compound, source, unit cell
PbCl2 (Pnma), measured, "a = 7.61 Å, b = 4.53 Å, c = 9.03 Å, 25.9 Å³ per atom"
"Li4MnSbO6 (C2/c, 298 K)", measured, "a = 5.1 Å, b = 8.83 Å, c = 9.85 Å"
"C9H8Cl2N2OS (P-1, 293 K)", measured, 12.0 Å³ per atom
U (Cmcm), measured, "a = 2.86 Å, b = 5.88 Å, c = 4.96 Å, 20.8 Å³ per atom"
"SrHIO (Pnma, powder)", measured, b = 4.25 Å
VP (P63/mmc), measured, "a = 3.18 Å, c = 6.22 Å, 13.6 Å³ per atom"
BaAgP (P63/mmc), measured, c = 8.83 Å
RbI3 (Pnma), measured, "a = 10.91 Å, b = 6.66 Å, c = 9.71 Å"